CdSiP₂ has a 2.2 eV band gap. LaCo₉Si₄ is a metal (E_g = 0 eV). The accepted value for the band gap of Ba₃SiO is 0.62 eV. With a band gap of around 4.96 eV, Ca₂Si₅N₈ is a wide-gap material. Fe₃Si has no band gap: it is a metal. What is the band gap of Tl₂SiSe₃? It is 2.1 eV.